Table 3. Band gap of some solids
Material	E_g (eV)
MgMoO4	4.97
Sr2CaMoO6	2.7
DyMo6Se8	0
Bi2Mo2O9	3.1
HoMo6S8	0
Bi2Mo3O12	2.88